| Material | Band gap (eV) |
|---|---|
| RbEr2AsS7 | 2.42 |
| GaAs0.6P0.4 | 1.91 |
| NbSiAs | 0 |
| zinc arsenide (Zn3As2) | 0.93 |
| silver(I) arsenate (Ag3AsO4) | 1.55 |
| Hg3AsSe4Br | 2.1 |
| GaP0.2As0.8 | 1.65 |
| PrZnAsO | 1.9 |
| barium manganese arsenide (BaMn2As2) | 0.86 |
| KSnAsS5 | 2.11 |